What is the band gap of SmMo6Se8? It has none, as it is a metal. SmMo6S8 has a band gap of 0 eV. It is a metal. The band gap in (K3I)SmB12(GaS4)3 amounts to about 2.35 eV. For SmTe, the band gap is 0.63 eV. CuSm3GeS7 is characterized by a band gap of 2.29 eV. SmFeO3 is a semiconductor with a band gap of 2.06 eV. Sm4Se3O4 possesses a band gap of 1.9 eV. For Nb5Si3, the band gap is zero. The band gap of CePt2Si2 is 0 eV, as it is metallic. Consider Y4AlSiNO8, which has a band gap of approximately 4.56 eV.